BiCuSeO exhibits a bandgap of about 0.8 eV. Zn0.33Cd0.67Se is a semiconductor with a bandgap of 1.99 eV.